{"formula": "LaNiSi (I41md, powder)", "source": "measured", "unit cell": "a = 4.18 Å, c = 14.078 Å"}
{"formula": "RbGeBr3 (Pna21)", "source": "measured", "unit cell": "a = 8.129 Å, b = 7.611 Å, c = 11.249 Å, 34.80 Å³ per atom"}
{"formula": "Fe3Se4 (C2/m, powder)", "source": "measured", "unit cell": "b = 3.532 Å"}
{"formula": "As2Se3 (P21/c)", "source": "measured", "unit cell": "25.93 Å³ per atom"}
{"formula": "C7H8N2O2 (Cc, 150 K)", "source": "measured", "unit cell": "b = 11.63 Å"}
{"formula": "TaP (I41md)", "source": "measured", "unit cell": "a = 3.317 Å, c = 11.33 Å"}
{"formula": "C3H3O5N5 (P21/c, 298 K)", "source": "measured", "unit cell": "11.43 Å³ per atom"}
{"formula": "C3H2P2NF4 (P-1, 100 K)", "source": "measured", "unit cell": "14.15 Å³ per atom"}
{"formula": "CeZnPt (Pnma, polycrystal)", "source": "measured", "unit cell": "a = 7.08 Å, b = 4.364 Å, c = 8.108 Å"}
{"formula": "Ca2Lu0.99Eu0.01SbO6 (P21/c)", "source": "measured", "unit cell": "a = 5.571 Å, b = 5.753 Å"}
{"formula": "CaMnSn (P4/nmm)", "source": "measured", "unit cell": "a = 4.484 Å, c = 7.499 Å"}
{"formula": "AlVCo2 (Fm-3m)", "source": "measured", "unit cell": "a = 5.77 Å"}
{"formula": "HfGa3 (I4/mmm)", "source": "measured", "unit cell": "a = 3.881 Å, c = 9.032 Å, 17.01 Å³ per atom"}
{"formula": "RbLaSe2 (R-3m, 153 K)", "source": "measured", "unit cell": "a = 4.431 Å, c = 23.71 Å, 33.60 Å³ per atom"}
{"formula": "La3NbO7 (Cmcm)", "source": "measured", "unit cell": "a = 11.167 Å, b = 7.629 Å, c = 7.753 Å, 15.01 Å³ per atom"}
{"formula": "K0.992Lu1.096Gd0.03S2 (R-3m)", "source": "measured", "unit cell": "a = 3.949 Å, c = 21.871 Å"}
{"formula": "Ca3SiO (Imma, powder)", "source": "measured", "unit cell": "a = 6.67 Å, b = 9.43 Å, c = 6.67 Å"}
{"formula": "HoBPd3 (Pm-3m)", "source": "measured", "unit cell": "a = 4.126 Å, 14.05 Å³ per atom"}
{"formula": "Ag10Te4Br3 (Cmc21, 223 K)", "source": "measured", "unit cell": "a = 15.4 Å, b = 15.654 Å, c = 13.699 Å, 24.28 Å³ per atom"}
{"formula": "GdLu3S6 (P21/m)", "source": "measured", "unit cell": "22.55 Å³ per atom"}
{"formula": "C9H6F2IN (P-1, 296 K)", "source": "measured", "unit cell": "12.51 Å³ per atom"}
{"formula": "C18H20N2NiO4 (P-1, 100 K)", "source": "measured", "unit cell": "8.85 Å³ per atom"}
{"formula": "EuMg0.983Tl1.017 (Pnma)", "source": "measured", "unit cell": "a = 8.066 Å, b = 4.936 Å, c = 8.74 Å"}
{"formula": "Li2Se (Fm-3m, 295 K)", "source": "measured", "unit cell": "a = 6.017 Å"}
{"formula": "C4HN5 (P21/c, 110 K)", "source": "measured", "unit cell": "12.52 Å³ per atom"}
{"formula": "Sr3SiO (Pnma, powder)", "source": "measured", "unit cell": "a = 7.12 Å, b = 10.07 Å, c = 7.12 Å"}
{"formula": "EuAgBi (P63/mmc)", "source": "measured", "unit cell": "a = 4.877 Å, c = 8.139 Å"}
{"formula": "CsSbS2 (P21/c)", "source": "measured", "unit cell": "a = 7.715 Å, c = 7.059 Å"}
{"formula": "ErCuS2 (Pnma)", "source": "measured", "unit cell": "a = 13.312 Å, b = 3.952 Å, c = 6.26 Å, 20.58 Å³ per atom"}
{"formula": "Ti2P4H2O15 (P21/c)", "source": "measured", "unit cell": "11.45 Å³ per atom"}
{"formula": "In2Mn2O7 (Fd-3m, powder, cubic pyrochlore, 300 K)", "source": "measured", "unit cell": "a = 9.711 Å"}
{"formula": "TbGa1.18Si0.82 (I41/amd, 120 K)", "source": "measured", "unit cell": "c = 14.222 Å"}